Gap
- YV2Al20: 0 eV
- Bi0.6Dy0.4VO4: 2.62 eV
- HfV2Ga4: 0 eV
- BiMnVO5: 1.8 eV
- Rb2LiVO4: 3.8 eV
- Lu0.5Tb0.5VO4: 3.0 eV